Energy gap
- K2Zn3S4: 3.7 eV
- K2La2Ti3O10: 3.6 eV
- KEuSiS4: 1.72 eV
- KGd(WO4)2: 4.3 eV